Values from experiment

In (I4/mmm, polycrystal): superconducting transition temperature of In with 12.997 at.% Sn (pure In: 3.40 K) by measurement -> value 5.835 K
BaTiO3 (Amm2, powder): Temperature of the ferroelectric rhombohedral to ferroelectric orthorhombic (Amm2) transition of BaTiO3 with 20% of Ba replaced by Sr; it falls as Sr is added by measurement -> value 187 K